Q: What standard entropy has been measured for ZnO (P63mc, 298.15 K)?
A: 43 J/(mol K).

Q: What standard entropy has been measured for MgAl2O4 (Fd-3m, 298.15 K)?
A: 81 J/(mol K).

Q: What standard entropy has been measured for FeAsS (P21/c, 298.15 K)?
A: 68 J/(mol K).

Q: What standard entropy has been measured for Fe4N (Pm-3m, 298 K)?
A: 156 J/(mol K).

Q: What standard entropy has been measured for Al2S3 (P61, 298.15 K)?
A: 117 J/(mol K).

Q: What standard entropy has been measured for BaSeO4 (Pnma, 298.15 K)?
A: 161 J/(mol K).

Task: give the experimental result for CH4N2S (P21/c, 298.15 K).
Answer: standard entropy 140 J/(mol K)

Task: give the experimental result for CeO2 (Fm-3m, 298.15 K).
Answer: standard entropy 62 J/(mol K)